Some typical values of the band-gap energy are 3.2 eV for Pb5Ge3O11, 0.48 eV for V2PO5, 3.68 eV for SmTaO4, 3.2 eV for SrTiO3, 2.6 eV for In2O3(ZnO)3, 0 eV for Zr4Rh2O, 1.65 eV for Nb8Cu2O21, 2.27 eV for Bi2Zr2O7, 3.6 eV for SnO2 and 3.25 eV for CsBa2Nb3O10.